K₂Ag₂GeSe₄ exhibits a band gap of 2.0 eV.

What is the band gap of BaAlGe? It has none, as it is a metal.

Cu₂CdGeS₄'s band gap is 2.05 eV.

Nb₃Ge is metallic, so its band gap is 0 eV.

The band gap of K₂FeGe₃Se₈ is around 1.95 eV.

CuLa₃GeSe₇ and Na₂ZnGe₂Se₆ have band gaps of 2.0 and 2.36 eV, respectively.

Pb₂Ge(SeO₃)₄ has a 4.1 eV band gap.

SrCdGeS₄ is characterized by a band gap of about 2.6 eV.

Ca₃Ir₄Ge₄ is a metallic conductor, and has no band gap.